K2Cd3Te4 has a 2.26 eV band gap.

Going from Pb0.94Sn0.06Se0.94Te0.06 to CdSe0.4Te0.6, the band gap rises from 0.16 eV to 1.4 eV.

For Cd0.99Be0.01Te, $E_g$ = 1.53 eV.